Cs2KBiCl6's band gap is 3.35 eV. It takes about 5.6 eV to lift an electron across the band gap of Cs2HfCl6.